| Compound | Eg (eV) |
|---|---|
| CsBi₂ | 0 |
| BiI0.3Br0.7 | 0.2 |
| Sr₃BiN | 0.89 |
| Cs3Sb0.96Bi1.04Cl9 | 2.83 |